| Crystal | Forbidden gap (eV) |
|---|---|
| strontium metaniobate | 4.18 |
| barium oxide | 4.0 |
| VAl(TeO₄)₂ | 2.9 |
| holmium niobate | 4.93 |
| ScV0.6P0.4O4 | 3.2 |
| lutetia | 5.5 |
| Ba3Sc0.5In1.5O5Cu2S2 | 2.09 |
| lanthanum niobate (LaNbO₄) | 4.35 |
| Zn0.76Ga0.24N0.24O0.76 | 2.83 |
| thorium oxide (ThO₂) | 5.75 |